With a gap of around 11.0 eV, aluminum fluoride (AlF3) is an insulator.

$E_g$(K2Pb3C3O9F2) = 4.32 eV.